BaOs4Sb12 has a band gap of 0 eV. It is a metal. With a band gap of about 6.97 eV, Ba2Mg(BO2)6 is an insulator. Consider Ba5Nb4O15, which has a band gap of 3.8 eV. BaSrTa2(NO2)2 has a band gap of about 1.95 eV. BaAu2S2 has a 2.49 eV band gap. What is the band gap of Ba2ZnCu2(SeO)2? It is 2.22 eV. What is the band gap of Ba3Zr2S7? It is about 1.28 eV. How wide is the band gap in BaCd2P2? It's about 1.46 eV. BaCsFe4As4 is metallic, so its band gap is 0 eV. What is the band gap of BaTiO3? It is 3.22 eV.